KTiAsO5
Band gap: 3.29 eV

Ba2As2S5
Band gap: 2.02 eV

SrPt2As2
Band gap: 0 eV

RhAsSb
Band gap: 0.4 eV